Take the energy gap of Sn1.03Te to be about 0.21 eV.

CoSn is a metal, with no energy gap.

The energy gap in La2SnSe5 amounts to 1.65 eV.

Another example is SnS0.8Se1.2, with an energy gap of approximately 1.53 eV.

It takes approximately 3.37 eV to lift an electron across the energy gap of SnC2(SN)2.

BaGa2SnSe6 has an energy gap of around 1.95 eV.